Reported measurements

| formula | value [muB per Ni], measured |
|---|---|
| Li3N (P6/mmm, in the basal plane): Curie-Weiss effective moment (not an ordered or saturation moment) per Ni dopant in Li2(Li0.929Ni0.071)N, Ni on the linearly coordinated Li site, field perpendicular to c, fitted over 150-300 K; the spin-only effective moment of Ni+ is 1.7 muB | 2 |
| LaCoO3 (R-3c, 1.8 K): Approximate magnetic moment added per Ni atom with 1% of the Co replaced by Ni, at 1.8 K and 7 T, the undoped crystal's magnetization subtracted (includes moments induced on neighbouring Co) | 6 |